Ni₅Zr is a metal, with no bandgap. Zr₇₅Rh₂₅ is a metallic conductor, and has no bandgap. BaHf0.54Zr0.46S3 is a semiconductor with a bandgap of 1.94 eV. Zr₂Fe is a metal, with no bandgap.